Reported measurements

Ti0.9908Bi0.0092O2 (I41/amd) | measured | unit cell a = 3.788 Å, c = 9.504 Å